Laboratory data

| formula | value [A], measured |
|---|---|
| ZrCoH3 (Cmcm, powder): Zr-D distance for deuterium on the minority 8e interstitial site with 20% of Co replaced by Ni (ZrCo0.8Ni0.2D3); longer than the 1.937 A without Ni | 1.994 |
| Sr3Ir2O7 (Ccce, film): Lattice constant along the long stacking axis (film normal) under biaxial, not uniaxial, compressive epitaxial strain of about -0.75% in the IrO2 planes (negative is compressive); expanded from the bulk 20.935 A that the source quotes; uncertainty 0.03 A | 21.03 |
| Ba5Nb4O15 (P-3m1, powder): Lattice constant c with a nominal 0.5 mol% Zr substituted for Nb; slightly larger than the 11.7882 A of the undoped sample made the same way | 11.791 |
| Sr2CrReO6 (Fm-3m, film): Average out-of-plane lattice constant c (double-perovskite cell) under roughly 1% tensile (001) biaxial strain, in-plane a = 7.872 A, c/a = 0.992; the relaxed part of the same film has a = 7.812 A and c = 7.830 A | 7.81 |
| Pd (Fm-3m, nanostructure): Mean distance from a Ru atom to its nearest metal neighbours (Ru or Pd) in fcc Pd0.5Ru0.5 nanoparticles; shorter than the Pd-Pd distance of 2.740 A measured in pure Pd | 2.699 |
| Al2SiO5 (P-1): Lattice constant b of kyanite at 4.56 GPa hydrostatic pressure, down from 7.8479 A at ambient pressure | 7.7926 |
| K2SnCl6 (P4/mnc, P21/n setting): Measured lattice constant c of the monoclinic phase (No. 14) in the P21/n setting, stable below 255 K; temperature of measurement not stated | 9.99 |
| Ag (P63/mmc, 4-layer polytype): Lattice constant c, spanning four close-packed layers, of silver in the 4H hexagonal polytype (P63/mmc) rather than two-layer hcp; the value itself, not a change | 9.62 |
| GeO2 (P3221, 295 K): Mean tetrahedral (Ge,Si)-O bond length in quartz-type GeO2 with 17.4% of the Ge replaced by Si, against 1.7394 Å in pure GeO2 and 1.6102 Å in SiO2 | 1.7106 |
| NiS (R3m, 293 K): Lattice constant c at 293 K of NiS in the NiAs-type (P63/mmc) structure instead of R3m millerite | 5.3514 |
| ZrO2 (Fm-3m): Lattice constant a of ZrO2 in the monoclinic P21/c structure at room temperature (the length itself, not a difference). The matching four-formula-unit fluorite cell has an edge of 5.09 A when high-temperature data are extrapolated to 0 K | 5.15 |
| ZnTe (F-43m, powder): Hexagonal lattice constant c of the cinnabar (P3121) phase formed from zinc-blende ZnTe, measured at 10.2 GPa: 9.425(4) A (absolute value under pressure) | 9.425 |
| B13N2 (R-3m, powder, 295 K): Hexagonal lattice constant a under 29.4 GPa of quasi-hydrostatic pressure at room temperature, down from 5.4537 A at zero pressure | 5.27 |
| SiO2 (P3221): Lattice constant a of alpha-quartz under 19.01 GPa of hydrostatic compression; it shrinks from 4.9147 A at ambient pressure | 4.437 |
| Cu (Fm-3m, polycrystal): Spacing of the (111) planes (the cubic lattice constant divided by √3) of fcc Cu with 2 wt.% (about 12.5 at.%) Be in solid solution. Dissolved Be contracts the lattice: the spacing rises to 2.0809 Å in the same alloy once ageing has precipitated Be out of the Cu matrix | 2.0642 |
| FePd3 (Pm-3m, polycrystal, 300 K): Cubic lattice constant of the ferromagnetic state at 300 K and zero pressure, from an equation-of-state fit to X-ray data up to 10 GPa (the same fit gives 3.792 A, 0.057 A smaller, for the high-pressure state that has lost its magnetic order) | 3.849 |
| AlN (P63mc, nanostructure): Cubic lattice constant at ambient conditions of AlN after conversion from wurtzite to rocksalt, recovered from 36.9 GPa (the starting wurtzite had a = 3.1203 A, c = 4.9921 A) | 4.0445 |
| Ba5Nb4O15 (P-3m1, powder): Lattice constant a with a nominal 1 mol% Zr substituted for Nb; larger than the 5.7962 A of the undoped sample made the same way | 5.805 |
| GeO2 (P3221): Lattice constant c of quartz-type GeO2 under 5.57 GPa of hydrostatic pressure (not biaxial strain), down from 5.6477 A at ambient pressure | 5.548 |
| CeO2 (Fm-3m, polycrystal): Approximate La-O nearest-neighbour bond length in Ce1-xLaxO2-d, reached after a slight rise with La content over x = 0.1 to 0.4 | 2.46 |
| CsBr (Pm-3m, film): Cubic lattice constant of CsBr in the rocksalt (NaCl-type, beta) structure, in place of its normal CsCl-type structure | 7.26 |
| WO3 (P21/c): Measured lattice constant c of the high-temperature monoclinic P21/c phase of WO3 (about 720-800 degC), which turns into P4/ncc on heating | 7.83 |
| As2O3 (P21/c, P21/n setting): Lattice constant c in the P21/n setting (not the standard P21/c) with half the As replaced by Sb in an ordered way (AsSbO3, x = 0.5); it is larger than the 5.3420 A of pure claudetite As2O3 in the same setting | 5.4216 |
| MoP (P-6m2, powder): Lattice constant a under 10.3 GPa of hydrostatic pressure at room temperature; it shrinks with pressure, from 3.2203 A at 0.8 GPa | 3.1705 |